Take the band gap of Cs3Bi2Br6.75Cl2.25 to be about 2.67 eV. Consider TlBr, which has a band gap of 2.68 eV. Cs2SnI3.18Br2.82 is a semiconductor whose band gap is around 1.52 eV. SbSeBr is known to have a band gap of around 1.84 eV. Another example is CsPb2Br5, with a band gap of around 3.4 eV. Cs3Bi0.4Sb1.6Br9 has a 2.47 eV band gap.